| Material | $E_g$ (eV) |
|---|---|
| Cs3Bi2Br4.44I4.56 | 2.13 |
| CsMgI₃ | 4.8 |
| Cs₂Nb₄O₁₁ | 3.7 |
| CsPb₂Cl₅ | 4.27 |
| CsNdTa₂O₇ | 4.4 |
| Cs3Sb1.48Bi0.52Cl9 | 2.83 |
| CsCu₅Se₃ | 1.4 |
| Cs₂ZnGe₃S₈ | 3.32 |
| CsZnDyTe₃ | 2.12 |
| Cs₂Au₂Br₆ | 1.6 |